Table 8. Band gap of some solids
Material	E_g (eV)
Cu₃SbSe₄	0.31
Bi1.1Sb0.9Te2S	0.36
Sb1.97Cr0.03Te3	0.17
ScPdSb	0.23
Sr₃AlSb₃	0.7
GaAs0.25Sb0.75	0.68